Laboratory data

When Cu5As2 (Ibam) is measured, the unit cell is a = 5.98 Å, b = 11.58 Å, c = 5.49 Å, 13.6 Å³ per atom. Researchers measured Ru2C19O9F10 (P-1, 173 K) and found that its unit cell is 13.7 Å³ per atom. When Pb2HfF8 (Pna21, 301 K) is measured, the unit cell is b = 11.63 Å. Researchers measured NiAg2O2 (R-3m) and found that its unit cell is a = 2.91 Å, c = 24.09 Å, 11.8 Å³ per atom.